What is the bandgap of CsF? It is 9.9 eV.

SnI₂(O₃F)₂ is a wide-gap material. Its bandgap is around 4.08 eV.